| Crystal | Bandgap (eV) |
|---|---|
| RbZn4As3 | 0.58 |
| K3Rb3Zn4Sn3Se13 | 2.6 |